Measured properties

[measured] CHON2 (P21/c, 102 K): unit cell = 10.54 Å³ per atom
[measured] BaLi2Sn (Pmmn): unit cell = c = 6.335 Å
[measured] FePt (P4/mmm, polycrystal): unit cell = c = 3.71 Å
[measured] NaYbO2 (Fm-3m): unit cell = a = 4.73 Å
[measured] YFe2Al10 (Cmcm, 295 K): unit cell = a = 8.965 Å, b = 10.158 Å, c = 9.011 Å
[measured] UVO5 (Pbcm): unit cell = a = 4.115 Å, b = 12.31 Å, c = 7.19 Å, 13.01 Å³ per atom
[measured] LaRh2 (Fd-3m): unit cell = a = 7.64 Å
[measured] BiAuCl6 (P-1): unit cell = 27.10 Å³ per atom